| Material | $E_g$ (eV) |
|---|---|
| GGG | 5.7 |
| Zn4B6O12Se | 4.42 |
| magnesium oxide (MgO) | 7.8 |
| indium borate (InBO3) | 5.3 |
| barium metaniobate | 3.77 |
| LaNiPO | 0 |
| BIT (Bi4Ti3O12) | 3.1 |
| Bi2O2(BO2(OH)) | 2.85 |
| lanthanum cobalt oxyphosphide | 0 |
| PbO (tetragonal) | 1.9 |